Laboratory data

- In1.942Sn0.058O3.01 (Ia-3): unit cell (experimental) a = 10.133 Å
- CaZnSn (P63mc): unit cell (experimental) a = 4.621 Å, c = 7.643 Å
- CdCO3 (R-3c, powder, calcite structure, 300 K): unit cell (experimental) a = 4.919 Å, c = 16.289 Å
- AsS (P21/c, 293 K): unit cell (experimental) 24.91 Å³ per atom
- Ba3CoRu2O9 (Cmcm, 6-layer polytype, powder, 2 K): unit cell (experimental) a = 5.746 Å, b = 9.918 Å, c = 14.086 Å
- Bi8SbAuBr9 (P21/c): unit cell (experimental) 31.11 Å³ per atom
- NaNbO3 (Pmc21): unit cell (experimental) a = 7.864 Å, b = 5.631 Å, c = 5.548 Å, 12.28 Å³ per atom
- BaGe (Cmcm): unit cell (experimental) a = 5.057 Å, b = 11.942 Å, c = 4.299 Å, 32.45 Å³ per atom
- MgB1.874C0.126 (P6/mmm): unit cell (experimental) a = 3.065 Å, c = 3.522 Å
- C10H10O4S2 (P-1, 296 K): unit cell (experimental) a = 5.563 Å, b = 6.931 Å, c = 7.617 Å
- SrPt4Ge12 (Im-3, powder, 295 K): unit cell (experimental) a = 8.66 Å
- TaCu3S4 (P-43m, powder): unit cell (experimental) a = 5.514 Å
- Nb2InC (P63/mmc, powder): unit cell (experimental) a = 3.172 Å, c = 14.37 Å
- KZr6CCl15 (Pmma): unit cell (experimental) a = 18.489 Å, b = 13.909 Å, c = 9.69 Å, 27.09 Å³ per atom
- LaTl3 (Pm-3m): unit cell (experimental) a = 4.799 Å
- U2Co2In (P4/mbm): unit cell (experimental) a = 7.361 Å
- TiO2 (P42/mnm, rutile): unit cell (experimental) a = 4.594 Å, c = 2.959 Å
- LuNi5 (P6/mmm): unit cell (experimental) c = 3.961 Å
- C4H6Cl2N2OV (P-1, 120 K): unit cell (experimental) 13.76 Å³ per atom
- KCHN4 (P-6): unit cell (experimental) a = 14.004 Å, c = 10.729 Å
- Gd0.1Ce0.9Ni3 (P63/mmc): unit cell (experimental) a = 4.981 Å, c = 16.559 Å
- YIr2 (Fd-3m): unit cell (experimental) a = 7.524 Å, 17.75 Å³ per atom
- CuH10C6N3 (R-3, 195 K): unit cell (experimental) a = 19.75 Å, c = 14.193 Å, 13.32 Å³ per atom
- KNaFeSi4O10 (P-1): unit cell (experimental) 13.89 Å³ per atom